AgAlTe₂ is a semiconductor with a band gap of approximately 2.27 eV.

With a band gap of about 0.1 eV, CsBi₄Te₆ is a narrow-gap material.

AgTlTe₂ has a band gap of 0.6 eV.

YbTe exhibits a band gap of around 1.8 eV.

The band gap of Hg₂GeTe₄ is 0.4 eV.

Cd0.877Zn0.123Te is a semiconductor. Its band gap is approximately 1.58 eV.